Table 2. Energy gap of some solids
Material	$E_g$ (eV)
technetium	0
Tc3Mo	0